LaNi3Cu2 is a metal, with no gap. The gap of LaHfO2N is 3.35 eV. LaRh5 is a metallic conductor, and has no gap. LaVO3 possesses a gap of about 1.1 eV. LaPd3 is a metallic conductor, and has no gap. For La4InSbS9, the gap is 2.07 eV.